Cs2PtCl6 and SiH0.8O0.1Cl0.1 have band gaps of 2.16 and 2.53 eV, respectively.

The conduction band of SrBiClO2 lies approximately 3.5 eV above its valence band.

Ce2O3 is a semiconductor. Its band gap is approximately 2.4 eV.

Ce2CoIn8 has a band gap of 0 eV. It is a metal.

The valence and conduction bands of CeO2 are separated by approximately 3.2 eV.